Laboratory data

In the laboratory, Fe2O3 (R-3c) shows a unit cell of a = 5.035 Å, c = 13.747 Å, 10.06 Å³ per atom.